Bi₃Ni has no forbidden gap: it is a metal. Bismuth tin oxide is characterized by a forbidden gap of 2.75 eV. Holmium monobismuthide (HoBi) is a metallic conductor, and has no forbidden gap. BiPO₄ (P21/c) exhibits a forbidden gap of around 3.85 eV. Hg₄BiSe₂Cl₅ has a forbidden gap of approximately 2.53 eV. Bi₂W₂O₉ possesses a forbidden gap of 3.0 eV. CoBi is a metal (E_g = 0 eV). The forbidden gap of CaPd₂Bi₂ is 0 eV, as it is metallic. Take the forbidden gap of RbBiS₂ to be approximately 1.36 eV. With a forbidden gap of around 3.03 eV, Bi₂ZnOB₂O₆ is a wide-gap material.